{"formula": "Cs2CuCl4 (Pnma)", "source": "experimental", "unit cell": "a = 9.76 Å, b = 7.609 Å, c = 12.397 Å, 32.88 Å³ per atom"}